Li₃Sb (hexagonal) is a semiconductor. Its band gap is about 1.0 eV.

Li0.062Ni0.938O (Eg = 3.89 eV) is a wide-gap material.

LiGaGe₂Se₆ has a 2.64 eV band gap.

For LiCaAlF₆, Eg = 12.65 eV.

The band gap is 3.57 eV in LiInS₂, against 2.08 eV in Li₃Ge₃Se₆.